Laboratory data

| composition | bulk modulus [GPa], lab-measured |
|---|---|
| UO2 (Fm-3m) | 202.1 |
| EuNi2P2 (I4/mmm, powder) | 147.9 |
| Ne (Fm-3m, 24.3 K) | 0.877 |
| YbB2 (P6/mmm, powder, hexagonal AlB2 type, 300 K) | 182.2 |
| V2AlC (P63/mmc, polycrystal) | 152 |
| Mg0.1Fe0.9O (Fm-3m, cubic B1 (rocksalt), 300 K) | 150 |
| InP (F-43m) | 71 |
| Ti4AlN3 (P63/mmc, powder) | 216 |
| ZnGeP2 (I-42d) | 79 |
| Ni3V2O8 (Cmce, powder) | 143 |
| KF (Fm-3m) | 31.6 |
| In0.539Nb3Te4 (P63/m) | 73 |